PbBi0.4Sb1.6Te4 (Eg = 0.16 eV) is a narrow-gap material.

With a band gap of 1.8 eV, MgBi₂O₆ is a semiconductor.

TlBiP₂S₆ possesses a band gap of about 1.81 eV.

LiMgBi is a narrow-gap material whose band gap is around 0.4 eV.